[lab-measured] Ca2MgP2(H2O5)2 (P-1, at 589 nm, middle principal value): refractive index = 1.642
[lab-measured] KIO3 (P1, at 589.3 nm, middle principal value): refractive index = 1.8329
[lab-measured] Al0.998Fe0.002HO2 (Cmcm, at 589 nm, greatest principal value): refractive index = 1.668
[lab-measured] KH2PO4 (I-42d, at 546 nm, in the basal plane, 293 K): refractive index = 1.5115
[lab-measured] NaH4PO5 (Pna21, at 589 nm, greatest principal value): refractive index = 1.4873
[lab-measured] MgCO3 (R-3c, at 589 nm, along c): refractive index = 1.509
[lab-measured] Ag3AsS3 (R3c, at 1709 nm, along c): refractive index = 2.5423
[lab-measured] Na0.976Mn0.987Fe0.032Al0.004Ti0.001Mg0.001Si1.987O6 (C2/c, at 589 nm, least principal value): refractive index = 1.734
[lab-measured] CdSO5H2 (P21/c, powder, at 589 nm, middle principal value): refractive index = 1.624
[lab-measured] Tl2Mn2S3O12 (P213, powder, at 589 nm): refractive index = 1.722
[lab-measured] NaSi2(HO2)3 (Fdd2, at 589 nm, greatest principal value): refractive index = 1.523
[lab-measured] MgCl2(H2O)6 (C2/m, at 589 nm, greatest principal value): refractive index = 1.525